The band gap is 0.5 eV for K₂V₃O₈, 0 eV for K, 4.09 eV for KLaTiO₄, 2.79 eV for K₂Au₄CdS₄, 2.17 eV for KInSn₂S₆ and 2.3 eV for K₄Ce₂Ta₁₀O₃₀.